LiB₃O₅
Bandgap: 7.78 eV

HoNbO₄
Bandgap: 4.93 eV

ZnBi₁₂O₂₀
Bandgap: 2.69 eV

NaEr(MoO₄)₂
Bandgap: 3.69 eV

KY(WO₄)₂
Bandgap: 4.3 eV

Tl₂Mn₂O₇
Bandgap: 1.6 eV